Reported measurements

TiB2 (P6/mmm, for ¹¹B, at room temperature, by nuclear magnetic resonance, on a powder, for B) | measured | quadrupole coupling 0.33 MHz
SrSO4 (Pnma, for ³³S, by solid-state NMR, for S) | measured | quadrupole coupling 1.31 MHz
Cs2SO4 (Pnma, give or take 0.05, for ³³S, by solid-state NMR, for S) | measured | quadrupole coupling 0.813 MHz
La2O3 (P-3m1, for ¹³⁹La, by nuclear magnetic resonance, on a powder, for La) | measured | quadrupole coupling 59 MHz